formula	value (lab-measured) [cm-1]
SiO2 (P3221, 293 K): Frequency of the highest mixed Si-O-Ge Raman line, absent from both pure oxides, in alpha-quartz-type Si1-xGexO2 with 93.3% of Si replaced by Ge (x = 0.933)	1024.5
InSb (F-43m): LO phonon frequency (not a shift) of the main reststrahlen band in InSb with 5% of the Sb replaced by As; reported as similar to that of pure InSb	195
CaO (Fm-3m, powder): Photon energy of the higher ultraviolet excitation band of Bi3+ dopant ions in CaO, above the A band (listed by the source as the D band, Bi3+-to-host charge transfer)	36455
GaAs (P63mc, nanostructure): E1(LO) phonon frequency of a wurtzite GaAs nanowire at the greatest uniaxial (not biaxial) tension along c, about 2% strain as inferred from a k·p fit, down from 289.2 cm-1 unstrained, at room temperature	286.6
BiIrSe (P213, 295 K): Highest first-order Raman line with all Se replaced by S (x = 1, isostructural IrBiS), at room temperature: an S-dominated polar T mode, seen in backscattering from a (100) facet, so it may include an LO shift. An absolute wavenumber, not a shift from IrBiSe	328.8
In2O3 (Ia-3): O-H stretching frequency of the dilute interstitial hydrogen shallow donor (H+ bound to O, not H on an O site) in In2O3 at low temperature	3306
MnF2 (P42/mnm, 1.2 K): Energy above the magnetic ground state of the localized magnon (magnetic-dipole-active spin excitation) of a dilute Fe2+ impurity on the Mn site of antiferromagnetic MnF2, with 0.04 mol% FeF2, in zero field at 1.2 K	94.8
Ga2O3 (R-3c, film): Frequency of the second-highest Eu infrared TO phonon of corundum Ga2O3 with 26% of Ga replaced by Al; up from 474.3 cm-1 with no Al	502.9
GaP (F-43m, 300 K): Frequency of the lowest of three GaP-like zone-centre TO modes seen in Ga1-xAlxP alloys (samples with x = 0.15 to 0.80); approximate, and only weakly dependent on x	355
WS2 (P63/mmc, nanostructure, 19 layers): Frequency of the in-plane E2g Raman mode in 2H WS1.76Te0.24 (12% of S replaced by Te), lowered from 353.2 cm-1 in pure WS2 flakes prepared in the same way	352.5
Ga2O3 (R-3c, film): Frequency of the upper A2u infrared TO phonon of corundum Ga2O3 with 37% of Ga replaced by Al; up from 547.1 cm-1 with no Al, towards 582.4 cm-1 in Al2O3. Printed as 563.(7); the uncertain last digit is left off	563
ZrGeO4 (I41/a): Raman position of the upper Bg Ge-O bending band in ZrGeO4 with 10-15% Ti substituted on the Ge site; Ti lowers it from 565.6 cm-1 in the undoped crystal	559.8
ZrS3 (P21/m): Wavenumber of the higher of two extra S-S stretching Raman components that appear above the 525 cm-1 mode of ZrS3 when 15-19% of the Zr is replaced by Ti (three-mode behaviour)	555
CdSe (F-43m, 300 K): LO phonon frequency of zincblende Cd1-xZnxSe at x = 0.82 (252.2 cm-1 in pure ZnSe; it rises with Zn content)	244.6
ZrS3 (P21/m): Wavenumber of the lower of two extra S-S stretching Raman components that appear above the 525 cm-1 mode of ZrS3 when 15-19% of the Zr is replaced by Ti (three-mode behaviour)	542
Bi2Se3 (R-3m, nanostructure, 2 layers): Frequency of the lowest interlayer breathing mode (layers moving along c) in a Bi2Se3 sheet 2 quintuple layers thick; it rises as the sheet gets thinner and is absent in the bulk	20.7
TaTe4 (P4/mcc, 295 K): Frequency of the second-lowest Eg Raman mode (Te-dominated) with all Ta replaced by Nb (x = 1 in Ta1-xNbxTe4), up smoothly from 93.1 cm-1 in TaTe4 (x = 0), at room temperature	98.9
Ga2O3 (R-3c, film): Frequency of the upper A2u infrared TO phonon of corundum Ga2O3 with 36% of Ga replaced by Al; up from 545.0 cm-1 with no Al	559.4
MoSe2 (R3m, 3-layer polytype, nanostructure, 2 layers): Approximate frequency of the layer-breathing (A1) mode in a two-layer 3R-stacked MoSe2 sheet (a monolayer has no such mode)	29
GaAs (P63mc, nanostructure): A1(TO) phonon frequency of a wurtzite GaAs nanowire at the greatest uniaxial (not biaxial) compression along c, the compressive end of a strain range stated as ±2% and inferred from a k·p fit, up from 265.5 cm-1 unstrained, at room temperature	272.2
YVO4 (I41/amd): Ambient-pressure frequency of the highest Raman mode (Ag symmetric V-O stretch) of YVO4 after the change to scheelite (I41/a), down from 891.1 cm-1 in the zircon type (I41/amd)	829.4
BaTiO3 (R3m, 10 K): Raman frequency at 10 K of the mixed TO3+LO2 phonon with 80% of the Ba replaced by Sr (Ba0.2Sr0.8TiO3), down from 310 cm-1 in pure rhombohedral BaTiO3	275
MgO (Fm-3m): Photon energy of the lower component of the weak near-infrared absorption doublet ascribed to trace Fe2+ in MgO (a transition within the Fe ion, far below the host's absorption edge)	9700
S (R-3, polycrystal, 295 K): Raman frequency of the A1g ring-bending mode of rhombohedral S6 compressed to 8.3 GPa at room temperature (267 cm-1 at ambient pressure in earlier work)	285.8